For CuGa0.25In0.75Se2, $E_g$ = 1.13 eV. LiCu3TiSe4 is known to have a bandgap of about 1.86 eV. What is the bandgap of Gd2SnSe5? It is 1.7 eV. BiSeBr is a semiconductor. Its bandgap is 1.5 eV. CuAlSe2 is a semiconductor with a bandgap of 2.67 eV. The accepted value for the bandgap of La2Co2Se2O3 is around 1.4 eV. La2SnSe5 exhibits a bandgap of 1.65 eV. How wide is the bandgap in Ag6HgSiSe6? It's approximately 1.0 eV. Al2CdSe4 is a semiconductor. Its bandgap is 2.95 eV. With a bandgap of approximately 1.92 eV, Cs2MgSn3Se8 is a semiconductor.